Band gap
- LaFePO: 0 eV
- lanthanum orthotellurate: 4.3 eV
- Ti0.875V0.125O2: 2.59 eV
- AgIn(WO₄)₂: 3.12 eV
- silver orthoperiodate: 1.4 eV
- In₂O₃(ZnO)₃: 2.6 eV
- In(PO₃)₃: 5.6 eV
- samarium tantalate: 3.68 eV
- lanthanum lutetium oxide (LaLuO₃): 5.6 eV
- NaBi₃O₄Cl₂: 3.04 eV